Table 4. Band gap of some solids
Material	$E_g$ (eV)
C₁₄H₁₄N₂O₂	2.5
Zn₃WN₄	4.0
Th₃N₄	1.7
RbTaN₂	2.5
ThNCl	3.79
Hg(CNO)₂	4.4